CuRh₂S₄
Band gap: 0 eV

Bi₃Rh
Band gap: 0 eV